The band-gap energy is 0 eV for SrOs₄Sb₁₂, 3.8 eV for Na₂SrGeS₄, 3.27 eV for Sr0.95Ti0.95Cu0.05O3, 1.29 eV for SrCd₂P₂, 0.89 eV for Sr3.00N0.97O0.050Bi1.060 and 4.6 eV for Sr₂SnO₄.